LiNb3O8 is known to have a bandgap of 3.71 eV. The bandgap is 1.5 eV in LiInTe2, against 1.0 eV in Li3Sb (hexagonal). E_g(CsLi0.2W1.8O6) = 3.5 eV.